What is the band gap of UBi2? It has none, as it is a metal.

The valence and conduction bands of PbBiO2Cl are separated by 2.55 eV.

ZnBi12O20 exhibits a band gap of around 2.69 eV.

Bi2Ti4O11 is a wide-gap material. Its band gap is approximately 3.24 eV.